CeRh3B2 is a metal ($E_g$ = 0 eV). For HfRh, the band gap is zero. $E_g$(RhTeCl) = 0.7 eV. The band gap of NbRh is 0 eV, as it is metallic. RhI3 exhibits a band gap of 1.2 eV. Take the band gap of Rh2O3 (I) to be 1.4 eV.